Some typical values of the bandgap are 2.31 eV for Ba2YInSe5, 1.1 eV for InSbSe3, 1.46 eV for CuGa0.75In0.25Se2, 0 eV for Nb3In, 0 eV for indium metal (In), 2.81 eV for CsInSe2, 1.82 eV for zinc indium selenide, 0 eV for InSn, 2.0 eV for indium sulfide and 1.99 eV for In0.4Ga1.6HgSe4.